Experimental results

compound	value (measured) [meV]
CuI (F-43m, film, 300 K): Spin-orbit splitting of the valence band top (E0+Δ0 peak minus E0 peak) in zincblende CuBrxI1-x once all I is replaced by Br (x = 1); it falls almost linearly with Br content to this value from 660 meV in pure CuI	150
InSe (R3m): Ionisation energy of the tin-related shallow donor in Sn-doped InSe (depth of the level below the conduction-band minimum, dilute doping)	22
GaAs (F-43m, 1.5 K): Approximate donor binding energy in Se-doped GaAs under 41 kbar of hydrostatic pressure, where the Gamma and X conduction-band edges cross (positive = below the conduction-band edge); the level deepens as pressure rises	115
Cu (Fm-3m, surface, (111) face, fcc, 300 K): work function change relative to clean Cu(111), minimum at about 0.6 ML Pd	-250
Sb2Te3 (R-3m, 6-layer polytype, film, 3 layers): Gap opened in the topological surface states by coupling of the top and bottom surfaces of a (0001) sheet 3 quintuple layers thick (not the gap between bulk-like bands; it shrinks with thickness and nearly vanishes at 4 quintuple layers)	60
MnBi (P63/mmc, 5 K): Heisenberg exchange constant J3 in ferromagnetic MnBi between third Mn neighbours, in adjacent Mn planes (12 neighbours, 5.261 A); H = sum over pairs of J Si.Sj, negative favours parallel spins	-1.73
SiC (P63mc, 4-layer polytype): Ionisation energy of the As donor on the cubic (quasi-cubic) lattice site of 4H-SiC, positive below the conduction band edge; dilute As (implanted dose 1e14 cm-2), Si or C sublattice not stated	127
GaP (F-43m): Electron binding energy of the isolated Ge donor on a Ga site in GaP: depth of its ground state below the conduction band minimum (positive means inside the gap), at dilute doping	201.5
ZrO2 (Fm-3m, nanostructure): Activation energy (+/- 1 meV) assigned to the binding of oxygen-bound interstitial hydrogen, measured with its light analogue the muon, to an electron polaron on a neighbouring Zr in yttria-stabilized zirconia; positive means bound, and the polaron's self-trapping energy is not included, so it is not the donor level depth	12
C (P63/mmc, film, 1 layer): Energy of the higher of two weak vibrational features introduced by a single three-coordinated substitutional Si atom in monolayer graphene, above its main resonance at 55 meV	150
GaP (F-43m, film, 30 K): Fall in the band-edge photoluminescence peak energy of GaP1-xNx when the fraction x of P replaced by N rises from 0.007 to 0.023, at 30 K and ambient pressure (positive means the peak is lower with more N)	160
Si (Fd-3m): Binding (ionisation) energy of an isolated substitutional As donor in Si: depth of its 1s(A1) ground state below the conduction-band minimum (positive = below the band edge), dilute limit	53.76